The band gap is 0 eV for CeRhGe3, 0 eV for Ag4Ge, 2.5 eV for Ba3GeTeS4, 2.32 eV for Cu2EuGeS4, 0.71 eV for Si0.068Ge0.916Sn0.016 and 1.65 eV for GeS.